Ba3LaNb3O12 is characterized by a gap of 4.07 eV.

KTa0.5Nb0.5O3 is known to have a gap of about 3.6 eV.

With a gap of about 4.8 eV, scandium niobate is a wide-gap material.

The conduction band of europium orthoniobate (EuNbO4) lies 4.73 eV above its valence band.

Nb2SC is metallic, so its gap is 0 eV.

What is the gap of niobium-germanium? It has none, as it is a metal.

Lead bismuth niobate has a gap of about 2.88 eV.

Nb3Si has a gap of 0 eV. It is a metal.

NbN0.8 is a metallic conductor, and has no gap.

Triniobium aluminide is a metal (Eg = 0 eV).